Y2Co17 has no band gap: it is a metal.

YInO3 is known to have a band gap of approximately 3.8 eV.

YRuB2 is a metal ($E_g$ = 0 eV).

The valence and conduction bands of YVO4 are separated by 3.7 eV.

For Cs2LiYBr6, the band gap is 5.7 eV.

Re3Si5Y2 is a metallic conductor, and has no band gap.

YIn3 has no band gap: it is a metal.

For Re2Y, the band gap is zero.

What is the band gap of YMo6S8? It has none, as it is a metal.

The accepted value for the band gap of Cu3YS3 is about 1.78 eV.